Values from experiment

Task: give the experimental result for Nb0.91Mo0.09 (Im-3m, 4.2 K).
Answer: elastic constant C44 30.1 GPa

Task: give the experimental result for GaS (P63/mmc, 295 K).
Answer: elastic constant C44 8 GPa

Q: What elastic constant C44 has been measured for Sr(NO3)2 (Pa-3, 298 K)?
A: 15.84 GPa.

Task: give the experimental result for YCu (Pm-3m, 300 K).
Answer: elastic constant C44 32.3 GPa

Q: What elastic constant C44 has been measured for GaPO4 (P3121)?
A: 37.7 GPa.

Q: What elastic constant C44 has been measured for Pb (Fm-3m, 300 K)?
A: 14.9 GPa.

Q: What elastic constant C44 has been measured for Ir (Fm-3m, 0 K)?
A: 270 GPa.

Task: give the experimental result for Fe0.696Ni0.304 (Fm-3m).
Answer: elastic constant C44 112.1 GPa

Task: give the experimental result for GaN (P63mc, 300 K).
Answer: elastic constant C44 105 GPa

Q: What elastic constant C44 has been measured for AgCl (Fm-3m, 300 K)?
A: 6.18 GPa.

Q: What elastic constant C44 has been measured for Li2B4O7 (I41cd)?
A: 57.4 GPa.

Q: What elastic constant C44 has been measured for Ta (Im-3m, at 25 °C, by ultrasonic pulse superposition, on a single crystal)?
A: 82.5 GPa.

Task: give the experimental result for CaFe(SiO3)2 (C2/c, 293 K).
Answer: elastic constant C44 55 GPa

Task: give the experimental result for Mg2SiO4 (Imma).
Answer: elastic constant C44 111.2 GPa

Task: give the experimental result for Fe0.95O (Fm-3m).
Answer: elastic constant C44 46.09 GPa

Task: give the experimental result for MgO (Fm-3m, rocksalt).
Answer: elastic constant C44 155.7 GPa

Q: What elastic constant C44 has been measured for InPS4 (I-4)?
A: 22.8 GPa.

Task: give the experimental result for Cd (P63/mmc, 300 K).
Answer: elastic constant C44 19.85 GPa

Task: give the experimental result for LiNbO3 (R3c, trigonal ferroelectric, point group 3m, 298 K).
Answer: elastic constant C44 59.5 GPa

Q: What elastic constant C44 has been measured for GaSb (F-43m, 300 K)?
A: 43.22 GPa.

Task: give the experimental result for SrCl2 (Fm-3m, 195 K).
Answer: elastic constant C44 9.72 GPa

Task: give the experimental result for Ti3Al (P63/mmc).
Answer: elastic constant C44 64.1 GPa

Task: give the experimental result for Mg2Si (Fm-3m).
Answer: elastic constant C44 46 GPa

Q: What elastic constant C44 has been measured for Fe5.023Ga0.972C0.005 (Im-3m)?
A: 122.3 GPa.